LaRh3Si2 has a bandgap of 0 eV. It is a metal. The bandgap of LaIrSi is 0 eV, as it is metallic. Nb5Si3 has no bandgap: it is a metal. With a bandgap of 0.13 eV, ReSi2 is a narrow-gap material. TiSi has a bandgap of 0 eV. It is a metal. For Cr3Si, the bandgap is zero. HfSiS has a bandgap of 0 eV. It is a metal. It takes about 1.12 eV to lift an electron across the bandgap of Si. MgSiO3 (Eg = 8.8 eV) is an insulator. The accepted value for the bandgap of Si2Sb2Te5 is 0.62 eV.